What is the band gap of ScNbO4? It is 4.8 eV.

EuNbO4 is a wide-gap material whose band gap is approximately 4.73 eV.

With a band gap of approximately 3.77 eV, BaNb2O6 is a wide-gap material.

CaNbO2N is a semiconductor. Its band gap is 2.0 eV.